| Material | Forbidden gap (eV) |
|---|---|
| CsZnPrTe3 | 2.12 |
| LaPt5 | 0 |
| GeLaPt | 0 |
| Al2Pt | 0 |
| Pt2SnU2 | 0 |
| UPt2Ge2 | 0 |